The band-gap energy is 4.39 eV for Cd3Se3O10, 3.59 eV for CdMoTeO6, 1.9 eV for SrCdGeSe4 and 1.17 eV for CdSnP2.